The conduction band of GaSe0.7Te0.3 lies around 1.79 eV above its valence band. The band gap is 2.61 eV in Cu1.1Al0.9Se1.9, against 1.65 eV in ThSeO. The band gap in CsH3(SeO3)2 amounts to around 4.77 eV.